Reported measurements

composition, source, ordered moment [μB]
"LaCo2P2 (I4/mmm, by neutron diffraction, on a polycrystal, for Co)", lab-measured, 0.44
"SrMnO3 (C2221, at a low temperature, by neutron diffraction, on a powder, for Mn)", lab-measured, 2.27
"USO (P4/nmm, for U, 4.2 K)", lab-measured, 1.9
"TbCrO3 (Pnma, for Cr)", lab-measured, 2.85
"LiCoPO4 (Pnma, olivine, orthorhombic, for Co, 2 K)", lab-measured, 3.54
"Ce2SnS5 (Pbam, for Ce, in the basal plane, 1.8 K)", lab-measured, 1.15
"MnTiO3 (R3c, for Mn, 2 K)", lab-measured, 3.9
"UCu5 (F-43m, powder, for U, 4.2 K)", lab-measured, 0.9
"BaCoSO (Cmcm, orthorhombic, BaZnSO type, for Co, 100 K)", lab-measured, 3.017
"Ce0.42La0.58CrGe3 (P63/mmc, hexagonal perovskite, for Cr, 5 K)", lab-measured, 0.9
"Ti3Cu4 (I4/mmm, for Ti, 5 K)", lab-measured, 0.17
"CeMn2Ge0.8Si1.2 (I4/mmm, ThCr2Si2-type tetragonal, for Mn, 6 K)", lab-measured, 2.14
"DySbTe (P4/nmm, powder, ZrSiS/PbFCl type, for Dy, 1.8 K)", lab-measured, 7.43
"Sr(RuO3)2 (P-31m, powder, for Ru, 40 K)", lab-measured, 1.34
"NaMnO2 (P-1, powder, for Mn)", lab-measured, 2.92
"NiO (Fm-3m, rocksalt (cubic), antiferromagnetic, for Ni)", lab-measured, 1.77